| Compound | Eg (eV) |
|---|---|
| SrCsFe4As4 | 0 |
| CsIO2F2 | 4.5 |